Ca12Al14O33
Band-gap energy: 7.0 eV

CaGdAlO4
Band-gap energy: 4.5 eV

Sr3AlSb3
Band-gap energy: 0.7 eV

Gd3Ga3Al2O12
Band-gap energy: 5.96 eV

CuAlTe2
Band-gap energy: 2.06 eV

UPd2Al3
Band-gap energy: 0 eV